Si3(BiO3)4 is characterized by a band gap of about 4.35 eV. For LaSi10, the band gap is zero.